Experimental results

Q: What unit cell has been measured for Li8Ce7Ge10 (Cmmm, 200 K)?
A: a = 6.916 Å, b = 33.667 Å, c = 4.464 Å, 20.79 Å³ per atom.

Task: give the experimental result for CuFe2S3 (F-43m, ceramic, cubic disordered zinc-blende type).
Answer: unit cell a = 5.299 Å

Q: What unit cell has been measured for MgPd (Pm-3m)?
A: a = 3.12 Å, 15.19 Å³ per atom.

Task: give the experimental result for CaV3O7 (Pnma, 100 K).
Answer: unit cell a = 10.409 Å, b = 10.374 Å, c = 5.288 Å, 12.98 Å³ per atom

Task: give the experimental result for C4H4N2O3 (P-1, 150 K).
Answer: unit cell a = 4.62 Å, b = 7.049 Å, c = 7.345 Å

Task: give the experimental result for Rb3CrO8 (I-42m, powder).
Answer: unit cell a = 6.982 Å

Q: What unit cell has been measured for RbMnH4Cl3O2 (P-1)?
A: 16.31 Å³ per atom.

Q: What unit cell has been measured for DySb (Fm-3m)?
A: a = 6.15 Å.

Q: What unit cell has been measured for CoH15C6N2Cl3 (P21/c, 173 K)?
A: 10.84 Å³ per atom.

Task: give the experimental result for TaCoB2 (Pnma).
Answer: unit cell c = 8.191 Å

Q: What unit cell has been measured for Li2ZnGeS4 (Pc, 296 K)?
A: 19.84 Å³ per atom.

Q: What unit cell has been measured for FeH7C3NO6 (P63, 110 K)?
A: a = 12.617 Å, c = 8.365 Å, 10.68 Å³ per atom.

Task: give the experimental result for TlCo2S2 (I4/mmm).
Answer: unit cell a = 3.741 Å

Task: give the experimental result for C12H6CrN4NaO13 (C2, 295 K).
Answer: unit cell 13.63 Å³ per atom

Task: give the experimental result for MgGaInO4 (Fd-3m, powder).
Answer: unit cell a = 8.566 Å

Q: What unit cell has been measured for PrMgRh (Pnma)?
A: a = 7.216 Å, b = 4.16 Å, c = 8.695 Å, 21.75 Å³ per atom.

Task: give the experimental result for BaHoFeCuO5 (P4mm, powder).
Answer: unit cell a = 3.875 Å, c = 7.661 Å

Task: give the experimental result for YCo3B2 (P6/mmm, polycrystal).
Answer: unit cell a = 5.031 Å, c = 3.036 Å

Q: What unit cell has been measured for Gd2Mo2C3 (C2/m, 293 K)?
A: 15.07 Å³ per atom.

Task: give the experimental result for Zn2In2S5 (R3m).
Answer: unit cell a = 3.85 Å, c = 46.27 Å, 22.00 Å³ per atom

Q: What unit cell has been measured for Mn0.14Pb0.67Bi2.20Te4 (R-3m)?
A: a = 4.421 Å, c = 41.56 Å.

Q: What unit cell has been measured for NdPt5 (P6/mmm)?
A: a = 5.346 Å, c = 4.392 Å, 18.12 Å³ per atom.

Q: What unit cell has been measured for Ca3MnCoO6 (R-3c, powder)?
A: a = 9.131 Å, c = 10.579 Å.

Task: give the experimental result for MgO (Fm-3m).
Answer: unit cell a = 4.216 Å, 9.37 Å³ per atom

Task: give the experimental result for C2H5O2N (P21/c, 295 K).
Answer: unit cell 7.88 Å³ per atom

Task: give the experimental result for NbI5 (P-1).
Answer: unit cell a = 7.591 Å, b = 10.322 Å, c = 6.977 Å

Task: give the experimental result for Mg0.98Ni1.02SiO4 (Pnma, 295 K).
Answer: unit cell b = 5.943 Å

Task: give the experimental result for C18H12CrF6 (P-1, 293 K).
Answer: unit cell 10.78 Å³ per atom

Q: What unit cell has been measured for FeH7C2PO8 (P21/c, 130 K)?
A: 8.67 Å³ per atom.

Task: give the experimental result for MnSb2O6 (P321, powder, hexagonal (trigonal P321)).
Answer: unit cell a = 8.805 Å, c = 4.723 Å

Task: give the experimental result for CaIrO3 (Cmcm, post-perovskite, Cmcm setting).
Answer: unit cell a = 3.147 Å, b = 9.863 Å, c = 7.299 Å

Task: give the experimental result for C10H22Cl4Se2Sn (C2/c, 120 K).
Answer: unit cell a = 9.186 Å, b = 11.811 Å, c = 17.178 Å